The bandgap of magnesium niobate (MgNb2O6) is 4.2 eV. What is the bandgap of CsNbWO6? It is around 3.5 eV.